Table 9. Forbidden gap of some solids
Material	E_g (eV)
BaFe2(PO4)2	1.5
NiO	3.85
NaBiMo1.5W0.5O8	3.13
GdAlO3	7.08
Pb2Pd(SeO3)2Cl2	1.96
Zn2SiO4	5.4
ErMnO3	1.6
H2O	7.4
Sc2O3	6.0
SrCrO4	2.44